## BaF2 (Fm-3m, powder): Pressure above which BaF2 (fluorite at ambient pressure, cotunnite above about 3 GPa) transforms to the hexagonal Ni2In-type P63/mmc phase, on compression
Experimental results
value: 12 GPa

## SnAu5 (R32): Slope of uniaxial stress against axial strain in Au5Sn (Young's modulus; tensile stress and strain positive). Isotropic value for a bulk specimen, not resolved along [1-100]
Experimental results
value: 62 GPa

## LaTe (Fm-3m): Approximate pressure at which LaTe transforms on compression from the rocksalt (B1, Fm-3m) to the CsCl-type (B2, Pm-3m) structure
Experimental results
value: 7 GPa

## AgReO4 (I41/a): Pressure at which scheelite AgReO4, compressed in a diamond anvil cell (not biaxial strain), undergoes a first-order transition to an undetermined structure
Experimental results
value: 13 GPa

## SiO2 (P42/mnm): Pressure of the ferroelastic transition from rutile-type stishovite to the CaCl2-type (Pnnm) phase at room temperature under quasi-hydrostatic compression, where C11 - C12 falls to zero
Experimental results
value: 55 GPa

## Bi2Se3 (R-3m, powder): Approximate onset pressure, on compression at room temperature, of the structural transition from rhombohedral R-3m to an unidentified phase, probably of lower symmetry
Experimental results
value: 8 GPa

## CuBr (F-43m, 10 K): Highest hydrostatic pressure at which the zinc-blende phase of CuBr remains stable, at 10 K
Experimental results
value: 4 GPa

## GaAs (P63mc, nanostructure): Young's modulus along the [0001] stacking axis of GaAs in the defect-free wurtzite structure (the starting phase, before any change of stacking), from the diameter dependence of nanowire moduli with the native oxide's share removed
Experimental results
value: 145 GPa

## RbI (Fm-3m): Pressure at which RbI transforms from the NaCl-type (B1) to the CsCl-type (B2) structure on compression at room temperature
Experimental results
value: 0.4 GPa

## NaHO (Cmcm, powder): Pressure above which the denser, non-layered phase V of sodium hydroxide (Pbcm) is stable in place of the layered low-pressure form (Cmcm at ambient pressure)
Experimental results
value: 0.8 GPa

## CN (Pnnm): Zero-pressure bulk modulus K0 (±9 GPa) describing how the cell volume of Pnnm CN shrinks with pressure: second-order Birch-Murnaghan fit (K' = 4) to volumes measured on decompression from the 72 GPa synthesis to 1 bar, with V0 fixed at the measured 49.30 Å3 per cell
Experimental results
value: 365 GPa

## Ta (Im-3m): Zero-pressure isothermal bulk modulus B0 = -V dP/dV of bcc Ta, from a third-order Birch-Murnaghan fit to its volume against pressure up to 174 GPa (B' = 3.4 fitted with it), over which range it stays bcc
Experimental results
value: 194.7 GPa